Some typical values of the bandgap are 3.6 eV for Zn(OH)F, 4.07 eV for Li2ZnGeS4, 2.7 eV for Sr2ZnCu2(SO)2, 2.96 eV for V2Zn3O8, 1.47 eV for Cu2ZnSiTe4, 1.0 eV for Cu2ZnSnSe4, 2.09 eV for ZnV2O6, 2.1 eV for ZnSc2S4, 0.7 eV for ZnSnAs2 and 1.66 eV for ZnSnP2 (chalcopyrite).